Another example is Cs2MnP2Se6, with an energy gap of 2.19 eV.

NaInS0.5Se1.5's energy gap is 2.48 eV.

What is the energy gap of Ga0.2In1.8Se3? It is 1.98 eV.

The conduction band of Ge2SeS lies 1.28 eV above its valence band.

BaHgSnSe4 has an energy gap of 1.98 eV.

Cs6Sn2Se4(PSe5)2 has an energy gap of 2.09 eV.